Reported measurements

According to lab measurements, CaMg(CO3)2 (R-3, dolomite) has a bulk modulus of 94.1 GPa.

According to lab measurements, Sb2O3 (Fd-3m, powder) has a bulk modulus of 20 GPa.

According to lab measurements, YbRh2Si2 (I4/mmm, 300 K) has a bulk modulus of 189 GPa.

According to lab measurements, Al2(FeSi)3 (P-1, polycrystal, 98% dense) has a bulk modulus of 152 GPa.

According to lab measurements, Ir4B5 (C2/m, powder) has a bulk modulus of 280 GPa.

In the laboratory, NaCl (Fm-3m, 4.2 K) shows a bulk modulus of 26.6 GPa.

According to lab measurements, Hf3N4 (I-43d, powder) has a bulk modulus of 227 GPa.

In the laboratory, Zn0.83Mn0.17Se (F-43m, zinc blende (B3)) shows a bulk modulus of 62.77 GPa.

In the laboratory, Sr(NO3)2 (Pa-3, 293 K) shows a bulk modulus of 33.66 GPa.

According to lab measurements, Bi4O7 (P-1, powder) has a bulk modulus of 101 GPa.

According to lab measurements, BeAl2O4 (Pnma) has a bulk modulus of 240 GPa.

According to lab measurements, YbVO4 (I41/amd, powder) has a bulk modulus of 141 GPa.